Laboratory data

## Li3P (P63/mmc, powder): Pressure above which hexagonal Li3P (P63/mmc) transforms to the cubic Li3Sb-type phase (Fm-3m) on compression at room temperature; the change reverses on release with negligible hysteresis
Lab-measured results
value: 6 GPa

## CaC2 (I4/mmm, powder): Approximate pressure at which monoclinic C2/m CaC2 (form III) transforms into tetragonal I4/mmm CaC2 (form I) on compression; I4/mmm is the form favoured above this pressure
Lab-measured results
value: 1 GPa

## Zr (P6/mmm, 300 K): Isothermal bulk modulus of hcp (alpha) Zr at 300 K and zero pressure, against 86(3) GPa for the P6/mmm (omega) phase in the same study (K0' fixed at 4)
Lab-measured results
value: 92 GPa

## SrTe (Fm-3m): Pressure at which rock-salt (B1) SrTe transforms to the CsCl-type (B2) structure on compression
Lab-measured results
value: 12 GPa

## SiC (F-43m, powder, 1505 K): Pressure at which rocksalt (B1) SiC first formed from zinc blende (B3) SiC on laser heating to about 1500 K; the change is kinetically hindered, so this probably lies above the equilibrium pressure
Lab-measured results
value: 66.6 GPa

## Nb3Sn (Pm-3n): Zero-pressure bulk modulus of cubic Nb3Sn0.90 from the fall of cell volume under hydrostatic pressure up to 7 GPa at room temperature (third-order Birch-Murnaghan fit, B0' fixed at 9.2, V0 = 147.6 A^3; uncertainty 12 GPa); the crystal stays cubic throughout
Lab-measured results
value: 148 GPa

## YVO4 (I41/amd, zircon): zircon to scheelite
Lab-measured results
value: 7.4 GPa

## BaO (Fm-3m): Approximate pressure at which rocksalt (B1) BaO transforms to the NiAs-type (B8) phase on compression, marked by the appearance of a first-order Raman mode (compressed without a pressure medium, so only quasi-hydrostatic)
Lab-measured results
value: 11 GPa

## K (Im-3m, polycrystal, 10 K): Pressure at which bcc potassium transforms to the fcc phase on compression at 10 K (uncertainty 1 GPa)
Lab-measured results
value: 13 GPa

## EuB6 (Pm-3m, powder, 295 K): Resistance of the EuB6 cell volume to quasi-hydrostatic compression (not biaxial strain), as the zero-pressure bulk modulus B0 = -V dP/dV of a third-order Birch-Murnaghan fit from 1.5 to 30 GPa at room temperature (B0' = 4.1, V0 = 73.80 cubic angstroms); the lattice stays cubic throughout
Lab-measured results
value: 139 GPa

## C (Fd-3m): Volume compression of diamond under hydrostatic pressure up to 140 GPa, given as the zero-pressure bulk modulus K0 = -V dP/dV (positive: volume shrinks as pressure rises) of a Vinet fit with V0 = 3.4170 cm3/mol and K0' = 3.0; uncertainty 1 GPa; ruby pressure scale
Lab-measured results
value: 446 GPa

## FeCO3 (R-3c, magnesite-structured (calcite type), 300 K): high-spin to low-spin crossover of Fe2+
Lab-measured results
value: 43 GPa

## Ru (P63/mmc, powder): Resistance of the hcp Ru cell volume to hydrostatic pressure, B0 = -V dP/dV at zero pressure (positive = volume shrinks), from a third-order Birch-Murnaghan fit of room-temperature volumes up to 56 GPa (V0 fixed at 13.574 A^3 per atom, B0' = 3.3; uncertainty 18 GPa)
Lab-measured results
value: 348 GPa

## NiI2 (R-3m, film, layered van der Waals, 15 K): helimagnetic to collinear antiferromagnetic ground state
Lab-measured results
value: 7 GPa

## MnSi (P213, 0 K): suppression of helimagnetic order, transition temperature towards zero
Lab-measured results
value: 1.4 GPa

## PbS (Fm-3m, alpha (B1) to beta (orthorhombic)): alpha to beta transition
Lab-measured results
value: 2.2 GPa

## NiS2 (Pa-3, cubic pyrite): pressure-induced insulator to metal transition, metallic above this pressure
Lab-measured results
value: 4 GPa

## Ti3GeC2 (P63/mmc, powder, 295 K): Zero-pressure bulk modulus K0 from a Birch-Murnaghan fit (K0' = 3.4) of cell volume against quasi-hydrostatic pressure from 0 to 51 GPa at room temperature, with no phase transition in that range
Lab-measured results
value: 197 GPa

## GaAgTe2 (I-42d, powder): Pressure at which the diffraction peaks of chalcopyrite AgGaTe2 have vanished on compression, completing the transition that starts near 4 GPa
Lab-measured results
value: 5.09 GPa

## NaF (Fm-3m, 295 K): Approximate pressure at which NaF transforms from the rock-salt (B1) to the CsCl-type (B2) structure at room temperature
Lab-measured results
value: 23 GPa

## Si2Ni (Fm-3m): Approximate pressure at which the electrical resistance of NiSi2 passes through a broad hump on compression to 30 GPa in a diamond anvil cell (hysteretic on release; diffraction shows growing irreversible disorder above this pressure)
Lab-measured results
value: 12 GPa

## Bi (R-3m, powder): Pressure at which Bi turns bcc (Bi-V) on static compression of a powder in neon; the transition is from the intermediate host-guest phase Bi-III, not directly from R-3m
Lab-measured results
value: 9.04 GPa

## InSe (P63/mmc, 3-layer polytype): Zero-pressure bulk modulus of InSe in the rhombohedral R3m phase (γ polytype) from single-crystal X-ray diffraction under pressure, 24 ± 3 GPa with B0' = 8.6; the modulus itself, not a difference from the P63/mmc phase
Lab-measured results
value: 24 GPa

## Cs2AgBiBr6 (Fm-3m, nanostructure): Pressure of the cubic to tetragonal transition on compression, in nanocrystals
Lab-measured results
value: 2.3 GPa